As measured, LiSnPd2 (Fm-3m) is found to have a unit cell of a = 6.26 Å, 15.4 Å³ per atom. As measured, C3H8O7 (P-1, 295 K) is found to have a unit cell of 7.5 Å³ per atom. C5H9O3NS (P1, 298 K) was studied experimentally, and its unit cell equals 9.7 Å³ per atom. As measured, H9C4NO (P212121, 150 K) is found to have a unit cell of a = 5.23 Å, b = 8.23 Å, c = 11.14 Å, 8.0 Å³ per atom. Eu2SiO4 (P21/c) was studied experimentally, and its unit cell equals a = 5.65 Å. As measured, Nb3Pt0.98Rh0.02 (Pm-3n) is found to have a unit cell of a = 5.16 Å. RuGe (P213) was studied experimentally, and its unit cell equals a = 4.85 Å. As measured, Te2Ru (Pa-3) is found to have a unit cell of a = 6.39 Å, 21.8 Å³ per atom. As measured, SrRuO3 (Pnma, powder) is found to have a unit cell of a = 5.53 Å, b = 7.85 Å, c = 5.57 Å. As measured, HoFe10V2 (I4/mmm) is found to have a unit cell of a = 8.47 Å, c = 4.76 Å. As measured, C5H6ON2S (P21/c, 100 K) is found to have a unit cell of 10.0 Å³ per atom. As measured, NaBePO4 (P21/c) is found to have a unit cell of 10.7 Å³ per atom. As measured, BaNd2ZnS5 (I4/mcm) is found to have a unit cell of a = 7.84 Å, c = 13.61 Å, 23.2 Å³ per atom. MgCuSb (F-43m) was studied experimentally, and its unit cell equals a = 6.17 Å, 19.6 Å³ per atom. As measured, Nb3Rh0.1Au0.9 (Pm-3n) is found to have a unit cell of a = 5.2 Å. C9H11AlO2S (P-1, 163 K) was studied experimentally, and its unit cell equals 11.0 Å³ per atom. K2CaC2O6 (R-3m) was studied experimentally, and its unit cell equals a = 5.38 Å, c = 18.16 Å, 13.8 Å³ per atom. Ti2FeN (P63/mmc, powder, 211 MAX phase, hexagonal) was studied experimentally, and its unit cell equals a = 3.01 Å. As measured, Cu2P2O7 (C2/c) is found to have a unit cell of 11.0 Å³ per atom. SrLi2Nb2O7 (Cmcm) was studied experimentally, and its unit cell equals a = 18.01 Å, b = 5.6 Å, c = 5.59 Å, 11.7 Å³ per atom. As measured, Li3B5H2O10 (P41212) is found to have a unit cell of a = 6.85 Å, c = 14.56 Å, 8.5 Å³ per atom. As measured, CdAl2S4 (I-4, powder, 295 K) is found to have a unit cell of a = 5.54 Å, c = 10.08 Å. As measured, GaN (P63mc, wurtzite) is found to have a unit cell of a = 3.19 Å, c = 5.18 Å. PtNi (Fm-3m, fcc solid solution) was studied experimentally, and its unit cell equals a = 3.77 Å.